Measured properties

Experiments find that RbEr2AsS7 (C2/c, powder, monoclinic, diffuse reflectance spectroscopy) has a band gap of 2.42 eV.

Experiments find that GeBi4Te7 (P-3m1, powder, temperature dependence of resistivity in the intrinsic region) has a band gap of 0.21 eV.